Band gap
- ZnI₂: 4.75 eV
- Zn0.83Cd0.17Se: 2.49 eV
- ZnSe0.5Te0.5: 2.3 eV
- Cu2ZnSnS0.92Se3.08: 1.19 eV
- ZnF₂: 7.0 eV
- NaLiZnS₂: 3.41 eV
- MgZn₅: 0 eV
- ZnSc₂S₄: 2.1 eV
- Cd0.877Zn0.123Te: 1.58 eV
- Zn: 0 eV